NdInO3
Band gap: 4.13 eV

Co(IO3)2
Band gap: 3.7 eV

MoO3
Band gap: 3.0 eV

BaSr2Sc2Cu2S2O5
Band gap: 3.21 eV

Gd4Ti(SeO)4
Band gap: 0.38 eV

VMoO5
Band gap: 1.6 eV

Ba3In2O5Cu2S1.5Se0.5
Band gap: 1.65 eV

Ba3S(GeOS3)
Band gap: 3.63 eV

Sb5O7I
Band gap: 3.3 eV

La3Ir3O11
Band gap: 0.06 eV